| Compound | Bandgap (eV) |
|---|---|
| Bi12SnO20 | 2.86 |
| bismuth sulfobromide (BiSBr) | 1.88 |
| bismuth(I) iodide (BiI) | 0.14 |
| BiRhO3 | 1.3 |